The forbidden gap is 2.45 eV for TlGaS2, 2.36 eV for Ca2Sb2O2S3, 2.0 eV for MnS2, 2.0 eV for CrPS4 (C2), 2.51 eV for Li2PbSiS4, 1.44 eV for RbCuZrS3, 1.2 eV for Cu2S (chalcocite), 3.1 eV for LaOCuS, 3.51 eV for Li2Ga2GeS6 and 1.3 eV for CeYbS3.